BiB2O4(OH) is known to have a forbidden gap of about 4.28 eV.

Zn(IO3)2 is known to have a forbidden gap of approximately 3.9 eV.

How wide is the forbidden gap in AgScO2? It's around 3.8 eV.

With a forbidden gap of about 4.2 eV, MgNb2O6 is a wide-gap material.